compound & method & unit cell \\
\hline
HoMo16O44 (R-3, 293 K) & experiment & a = 10.77 Å, c = 27.41 Å, 15.1 Å³ per atom \\
SrMgNiH4 (P213) & experiment & a = 6.9 Å, 11.7 Å³ per atom \\